formula & method & band gap [eV] \\
\hline
CuCl (F-43m) & experiment & 3.4 \\
CuInTe2 (I-42d, absorption edge from transmission and reflection, 293 K) & experiment & 1.0 \\
SnPbO3 (Fd-3m, nanostructure, UV-vis diffuse reflectance) & experiment & 2.7 \\
Tl2HgGeSe4 (I-42m, tetragonal I-42m, optical absorption, 300 K) & experiment & 1.3 \\
Mg0.61Zn0.39O (Fm-3m, film, optical transmittance, 300 K) & experiment & 5.7 \\
CdTe (F-43m, film, cubic zincblende, optical transmittance, 300 K) & experiment & 1.5 \\
Cu2BaSnS4 (P31, film, trigonal, optical absorption derived from EQE, 300 K) & experiment & 2.1 \\
Ba2Si5N8 (Pmn21, powder, orthorhombic, diffuse reflection spectroscopy) & experiment & 4.4 \\
NiO0.96F0.04 (R-3m, film, optical transmission) & experiment & 3.6 \\
Cu3SbS4 (I-42m, ceramic, tetragonal famatinite, diffuse reflectance, 300 K) & experiment & 0.9 \\
GaSb (F-43m, zincblende, 300 K) & experiment & 0.7 \\
KVO3 (Pbcm, powder, diffuse reflectance (Kubelka-Munk) absorption onset, 295 K) & experiment & 3.1 \\
InAs0.81P0.19 (F-43m, photoluminescence and transmission, 0 K) & experiment & 0.6 \\
CuGa0.5Cr0.5O2 (R-3m, rhombohedral delafossite, UV-Vis transmittance, 300 K) & experiment & 2.8 \\
ZnO (P63mc, film, UV-Vis-NIR spectrophotometry) & experiment & 3.3 \\
Sn0.97Fe0.03O2 (P42/mnm, room-temperature diffuse reflectance) & experiment & 3.5 \\
As2Se3 (P21/c, an indirect gap, at 10 K, by electroabsorption, on a single crystal) & experiment & 2.0 \\
PbZr0.65Ti0.35O3 (R3m, film, perovskite, optical absorption) & experiment & 3.8 \\
Cu3PSe4 (Pmn21, powder, diffuse reflectance, 295 K) & experiment & 1.4 \\
Al0.22Ga0.78As (F-43m, zincblende alloy, photoluminescence, 1.8 K) & experiment & 1.8 \\
NiO0.96F0.04 (R-3m, film, optical transmission) & experiment & 3.5 \\
SnP2S6 (R3, layered rhombohedral R3, UV-Vis-NIR transmission) & experiment & 2.3 \\
Ag2In2SiSe6 (Cc, optical absorption edge, 300 K) & experiment & 1.7 \\
Bi2Se3 (R-3m, trigonal layered, optical measurement) & experiment & 0.2 \\